Measured properties

composition	unit cell (experimental)
K4UC3O11 (C2/c)	15.06 Å³ per atom
Li2SnS3 (C2/c, 296 K)	18.06 Å³ per atom
Mo2N (I41/amd)	a = 4.2 Å, c = 8 Å, 11.76 Å³ per atom
NbFe2Zn20 (Fd-3m)	a = 13.879 Å
EuAl2Si2 (P-3m1, 293 K)	a = 4.181 Å, c = 7.259 Å, 21.98 Å³ per atom
TaPd3 (P63/mmc)	a = 5.52 Å, c = 22.43 Å, 14.80 Å³ per atom
C8H12N4 (P-1, 183 K)	a = 5.422 Å, b = 6.157 Å, c = 7.628 Å
BiSI (Pnma)	a = 8.46 Å, b = 4.14 Å, c = 10.15 Å, 29.62 Å³ per atom
SmMg2Sb2 (P-3m1, 200 K)	a = 4.686 Å, c = 7.719 Å
TlH9C3 (P42/n, 150 K)	a = 13.305 Å, c = 6.289 Å, 10.70 Å³ per atom
Zn0.37Mg0.63Se (P63mc)	c = 6.694 Å
Sr3Al2Si3O12 (Ia-3d)	a = 12.06 Å, 10.96 Å³ per atom
YbNi2B2C (I4/mmm, powder, 295 K)	a = 3.478 Å
C9H8INO2S (P-1, 298 K)	a = 4.313 Å, b = 9.435 Å, c = 13.821 Å
UC10Br4N4O2 (C2/c, 293 K)	25.68 Å³ per atom
C2H3O3 (P212121, 120 K)	a = 5 Å, b = 5.938 Å, c = 19.987 Å, 9.27 Å³ per atom
CoAsRh (Pnma)	a = 5.918 Å, b = 3.746 Å, c = 7.029 Å, 12.99 Å³ per atom
ThBi2 (P4/nmm)	a = 4.492 Å, c = 9.298 Å, 31.27 Å³ per atom
Zn3FeO4 (P63mc)	a = 3.255 Å, c = 5.242 Å
LiNbIn0.0165O3 (R3c)	a = 5.156 Å, c = 13.87 Å
MnCo2Sn (Fm-3m)	a = 6.01 Å, 13.57 Å³ per atom
Lu4Ge6Rh7 (Im-3m)	a = 8.244 Å, 16.48 Å³ per atom
BaEuTi2O6 (Pm-3m)	a = 3.964 Å
NdRh6Ge4 (P-6m2)	a = 7.144 Å